Eu3InP3 has an energy gap of about 0.5 eV.

LiCoPO4 has an energy gap of approximately 4.6 eV.

Take the energy gap of CdAg2(PS3)2 to be 2.49 eV.

Take the energy gap of Li3GaP2 to be about 2.18 eV.